Ti0.96Cu0.04O2 exhibits an energy gap of about 3.06 eV. Consider EuV₂BiO₈, which has an energy gap of 2.64 eV. The accepted value for the energy gap of CaFeOS is approximately 1.43 eV. What is the energy gap of Pr₂TeO₂? It is 2.6 eV. The energy gap in Ba₃Lu₄O₉ amounts to approximately 5.64 eV. The energy gap in Bi₁₂SnO₂₀ amounts to 2.86 eV. Sn₃PO₄F₃ has an energy gap of around 4.31 eV. Take the energy gap of C₁₈H₁₀Cl₂O₂S₂ to be about 2.08 eV. ZnO exhibits an energy gap of 3.35 eV. Consider BiSbYO₄Cl, which has an energy gap of approximately 2.35 eV.